| Material | Band gap (eV) |
|---|---|
| ZnS0.7O0.3 | 3.1 |
| Zr5Sn3 | 0 |
| Ti0.75Zr0.25 | 0 |
| ZrAs | 0 |